Ag2In2SiSe6
Band gap: 1.68 eV

KAgTeS3
Band gap: 2.4 eV

silver antimony sulfide
Band gap: 1.72 eV

AgIn5Te8 (alloy)
Band gap: 0.99 eV